The bandgap is 1.55 eV for silver orthoarsenate (Ag3AsO4), 0.8 eV for RuPAs, 1.12 eV for Eu(ZnAs)2 and 2.5 eV for arsenic(II) sulfide.